With an energy gap of around 1.6 eV, BaSe₃ is a semiconductor. What is the energy gap of BaTiSe₃? It is about 0.2 eV. Cd₂P₂Se₆ possesses an energy gap of about 2.28 eV. KPAuSe₃'s energy gap is 1.93 eV. Ba₂InSbSe₅ is a semiconductor. Its energy gap is 1.92 eV. Ag₂BaSnSe₄ and Al0.28In1.72Se3 have energy gaps of 1.42 and 2.0 eV, respectively. Another example is Pb0.91Ge0.09Se, with an energy gap of around 0.28 eV. Another example is CdLa₂O₂Se₂, with an energy gap of 3.3 eV. Take the energy gap of Cs₂HgSe₂ to be 2.9 eV.